Values from experiment

| formula | unit cell, measured |
|---|---|
| HfGeTe (P4/nmm) | a = 3.87 Å, c = 8.5 Å, 21.2 Å³ per atom |
| Ni0.2425Co0.2425Fe0.2425Cr0.2425Pd0.03 (Fm-3m, fcc solid solution, 300 K) | a = 3.59 Å |
| Cd2SeO3F2 (Pnma, 153 K) | a = 7.8 Å, b = 10.57 Å, c = 5.73 Å, 14.8 Å³ per atom |
| LiH3Se2O6 (Pc) | 10.8 Å³ per atom |